| Compound | E_g (eV) |
|---|---|
| gallium antimonide | 0.7 |
| Cu2.95SbSe4 | 0.29 |
| caesium antimony bromide (Cs3Sb2Br9) | 2.36 |
| Ga0.6In0.4Sb | 0.4 |
| In0.14Ga0.86Sb | 0.55 |
| TaFeSb | 0.53 |